Measured properties

## BaS (Fm-3m)
Measured results
highest zone-centre phonon: 150 cm⁻¹

## CaS (Fm-3m)
Measured results
highest zone-centre phonon: 229 cm⁻¹

## Sc (P63/mmc)
Measured results
highest zone-centre phonon: 230 cm⁻¹

## SrO (Fm-3m)
Measured results
highest zone-centre phonon: 224 cm⁻¹

## CoO (Fm-3m, rocksalt, paramagnetic, 295 K)
Measured results
highest zone-centre phonon: 336 cm⁻¹

## C9H6CrO3 (P21/m)
Measured results
highest zone-centre phonon: 3100 cm⁻¹

## Sr2Fe2O5 (Ima2)
Measured results
highest zone-centre phonon: 660 cm⁻¹

## AgSO4 (P21/c, powder, beta, monoclinic CuSO4-related)
Measured results
highest zone-centre phonon: 1180 cm⁻¹

## Si3N4 (P63, powder)
Measured results
highest zone-centre phonon: 1050 cm⁻¹

## LiF (Fm-3m)
Measured results
highest zone-centre phonon: 305 cm⁻¹

## CIN (R3m, 78 K)
Measured results
highest zone-centre phonon: 2170 cm⁻¹

## LaMnO3 (Pnma, polycrystal, 295 K)
Measured results
highest zone-centre phonon: 612 cm⁻¹

## Rb2MnP2Se6 (P21/c, powder)
Measured results
highest zone-centre phonon: 480 cm⁻¹

## TiS3 (P21/m, monoclinic, 300 K)
Measured results
highest zone-centre phonon: 556 cm⁻¹

## MgCr2O4 (Fd-3m)
Measured results
highest zone-centre phonon: 684 cm⁻¹

## AgCNO (P21/m, powder)
Measured results
highest zone-centre phonon: 2150 cm⁻¹